Measured properties

- TbGe2Rh2 (I4/mmm): unit cell (experimental) a = 4.118 Å, c = 10.28 Å, 17.43 Å³ per atom
- Ce3InN (Pm-3m, powder): unit cell (experimental) a = 5.049 Å
- RbAuF4 (I4/mcm, powder): unit cell (experimental) a = 6.18 Å, c = 11.85 Å
- AgUF6 (P42/m, 100 K): unit cell (experimental) a = 5.419 Å
- C6H5O3N (P21/c, 293 K): unit cell (experimental) 10.29 Å³ per atom
- Hg3Cl4O (P213): unit cell (experimental) a = 9.26 Å, 24.81 Å³ per atom
- Tl2CdSiSe4 (I-42m, polycrystal): unit cell (experimental) a = 8.02 Å, c = 6.646 Å
- CuFeCoGe2 (Pmma, orthorhombic, CuFe2Ge2 type, 300 K): unit cell (experimental) a = 4.997 Å, b = 3.926 Å, c = 6.716 Å